LiGe2N3 has a forbidden gap of 4.16 eV. What is the forbidden gap of iron digermanide? It has none, as it is a metal. Take the forbidden gap of Cu2CdGeS3.2Se0.8 to be 1.88 eV. Ti3GeC2 is a metal (Eg = 0 eV).